Ba2N has a band gap of 0 eV. It is a metal.

It takes around 4.4 eV to lift an electron across the band gap of Li3AlN2.

Sr2Si5N8 is characterized by a band gap of 4.68 eV.

BaZrN2 is characterized by a band gap of around 1.97 eV.